Table 8. Band gap of some solids
Material	Eg (eV)
Lu0.5Tm0.5VO4	3.66
LaTmS3	1.6
TmTe	0.3
CdTm2S4	2.4